The band gap is 2.48 eV in PbSbO2I, against 1.8 eV in cerium(III) vanadate (CeVO4). Sr2Sb2Se3O2 exhibits a band gap of 1.72 eV. Li2PdO3 and Sr2ScO3CuS have band gaps of 2.29 and 3.17 eV, respectively. The band gap in rubidium molybdenyl iodate (RbMoO3(IO3)) amounts to 3.1 eV.